Q: What unit cell has been measured for BaZnGe (P63/mmc)?
A: a = 4.457 Å, c = 9.655 Å, 27.68 Å³ per atom.

Q: What unit cell has been measured for ThP (Fm-3m)?
A: a = 5.818 Å, 24.62 Å³ per atom.

Task: give the experimental result for C14H18CoN2O5 (Pm, 230 K).
Answer: unit cell 11.50 Å³ per atom

Q: What unit cell has been measured for CaMn2P2 (P-3m1, trigonal CaAl2Si2-type, 300 K)?
A: a = 4.101 Å, c = 6.856 Å.

Task: give the experimental result for Ga2Se3 (Cc, powder).
Answer: unit cell a = 6.661 Å, b = 11.652 Å, c = 6.649 Å

Task: give the experimental result for Nb12O29 (C2/m).
Answer: unit cell c = 15.692 Å

Q: What unit cell has been measured for Nb3Al (Pm-3n, polycrystal)?
A: a = 5.182 Å.

Task: give the experimental result for Nb1.5V1.5Ir (Pm-3n).
Answer: unit cell a = 4.973 Å

Task: give the experimental result for BaNClO3 (Pnma, 302 K).
Answer: unit cell a = 8.911 Å, b = 5.299 Å, c = 8.341 Å, 16.41 Å³ per atom

Task: give the experimental result for NH4CdC6PO5 (P21/c, 293 K).
Answer: unit cell 10.92 Å³ per atom

Q: What unit cell has been measured for V3S4 (P63/m, 100 K)?
A: a = 9.099 Å, c = 3.297 Å, 16.89 Å³ per atom.

Q: What unit cell has been measured for Zr0.9679Ba0.0321O2 (P42/nmc, nanostructure, 295 K)?
A: a = 3.605 Å, c = 5.158 Å.